NaBiMoWO8
Forbidden gap: 3.24 eV

NaH4C3N3O4
Forbidden gap: 5.06 eV